E_g(MgSn(OH)₆) = 4.09 eV. Cs2SnCl5.77Br0.23 possesses a band gap of around 4.63 eV. Cu2ZnSn0.3Ge0.7S4's band gap is 1.98 eV. Consider tin monoselenide, which has a band gap of about 0.9 eV. Barium stannate is a wide-gap material whose band gap is 3.1 eV. The band gap in rubidium hexachlorostannate (Rb₂SnCl₆) amounts to approximately 4.42 eV.